Band gap
- holmia (Ho2O3): 5.3 eV
- La3WO6Cl3: 3.84 eV